Experimental results

- ZnSe (F-43m, 298 K): formation enthalpy (experimental) -160 kJ/mol
- HfGa3 (I4/mmm, give or take 0.028, by direct synthesis calorimetry): formation enthalpy (experimental) -169 kJ/mol
- MgH6SO7 (Pbca, 298.15 K): formation enthalpy (experimental) -2210 kJ/mol
- CdS (P63mc, give or take 0.021, at 298 K, by oxide melt solution calorimetry): formation enthalpy (experimental) -149 kJ/mol
- Co2MnGe (Fm-3m, give or take 0.031, at 298 K, by direct synthesis calorimetry): formation enthalpy (experimental) -127 kJ/mol
- Hg2Cl2 (I4/mmm): formation enthalpy (experimental) -265.2 kJ/mol
- Ni3Sn4 (C2/m): formation enthalpy (experimental) -168 kJ/mol
- YZn3 (Pnma, powder, 298 K): formation enthalpy (experimental) -158.2 kJ/mol
- BiSBr (Pnma, give or take 0.02, at 298 K, from decomposition pressures): formation enthalpy (experimental) -168 kJ/mol
- DyFeO3 (Pnma): formation enthalpy (experimental) -1379 kJ/mol
- Cu0.96Ni5.04Sn2 (Pmmn, 298 K): formation enthalpy (experimental) -172.8 kJ/mol
- BiSI (Pnma, at 298 K, by electromotive force measurements): formation enthalpy (experimental) -120 kJ/mol
- ZnFe2O4 (Fd-3m, 298.15 K): formation enthalpy (experimental) -1188 kJ/mol
- In0.6Pb0.4 (Fm-3m, 315 K): formation enthalpy (experimental) 1.255 kJ/mol
- ZnSO4 (Pnma, powder, 298.15 K): formation enthalpy (experimental) -980.1 kJ/mol
- NdBi (Fm-3m, give or take 0.022, at room temperature, by direct calorimetry): formation enthalpy (experimental) -222.9 kJ/mol